SnWO4 (α)
Band-gap energy: 1.7 eV

Ba5Nb4O15
Band-gap energy: 3.8 eV

Ge0.969Ga0.026Mo0.005O2
Band-gap energy: 4.6 eV

CaLa2Ti3O10
Band-gap energy: 3.4 eV

Lu0.5Dy0.5VO4
Band-gap energy: 3.64 eV

Cu2V2O7
Band-gap energy: 2.2 eV

Te2P2O9
Band-gap energy: 4.3 eV

BaMoO4
Band-gap energy: 4.43 eV

KH2PO4
Band-gap energy: 7.0 eV

Sr2CuO3
Band-gap energy: 1.5 eV